Table 5. Band gap of some solids
Material	$E_g$ (eV)
CuGaSSe	2.08
CuAl0.5Ga0.5Se2	2.21
zirconium(IV) selenide (ZrSe2)	1.2
ZnCd2Se3	1.99
CuInGeSe4	1.26
KBiSe2 (alloy)	0.84